NiSi is a metal, with no band gap. LaNi has a band gap of 0 eV. It is a metal. Pt0.5Ni0.5 has no band gap: it is a metal. What is the band gap of NiMn? It has none, as it is a metal. BaNi2As2 has no band gap: it is a metal. Another example is BaY2NiO5, with a band gap of 2.3 eV. HoNi2B2C has a band gap of 0 eV. It is a metal. HfNi2Al has a band gap of 0 eV. It is a metal. Ni0.3333TiS2 is metallic, so its band gap is 0 eV. CeNi5 is a metal, with no band gap.